InRh₂U₂ has no energy gap: it is a metal.

As₄U₃ is a metal, with no energy gap.

UPb₃ has no energy gap: it is a metal.

UO₃ (Eg = 2.3 eV) is a semiconductor.

For Pt₂SnU₂, the energy gap is zero.

UTl₃ is metallic, so its energy gap is 0 eV.

UAl₂Si₂ is metallic, so its energy gap is 0 eV.

U₃Ir is a metal (Eg = 0 eV).

UNi₂Si₂ is metallic, so its energy gap is 0 eV.

UCo₂Zn₂₀ is metallic, so its energy gap is 0 eV.